{"formula": "Fe3Ge (P63/mmc, polycrystal, 5 K): Saturation moment at 5 K of ferromagnetic Fe-rich hexagonal D019 Fe3Ge, per Fe3.3Ge formula unit (3.3 Fe atoms, spins parallel)", "source": "experimental", "value [muB per Fe3.3Ge formula unit]": 6.7}